Band-gap energy
- CePd2Al3: 0 eV
- Pd2Sn: 0 eV
- InPd: 0 eV
- Pd3Bi2Se2: 0 eV
- P2Pd3S8: 2.12 eV
- Pd5B2: 0 eV